By experiment, one obtains for ZrNiSn (F-43m, 295 K) a thermal conductivity of 18 W/(m K). By experiment, one obtains for Te (P3121, polycrystal, 98% dense, subtracted, 295 K) a thermal conductivity of 1.6 W/(m K).